Fe3N (P6322, powder, 80 K): Saturation magnetization at 80 K of interstitial-rich ε iron nitride with 29.4% of its N replaced by C, Fe2(N0.706C0.294)0.92 (1.38 N+C per 3 Fe), up from 71 A m2/kg for carbon-free Fe2N0.91 of nearly the same interstitial content | lab-measured | value 103 A m2/kg